| Material | Eg (eV) |
|---|---|
| Sr0.95Ti0.95Cu0.05O3 | 3.27 |
| Sr0.5Rb0.5BiO3 | 0 |
| Sr(ZnGe)₂ | 0 |
| distrontium divanadate | 2.97 |
| SrPt₂Bi₂ | 0 |
| strontium dichloride | 7.5 |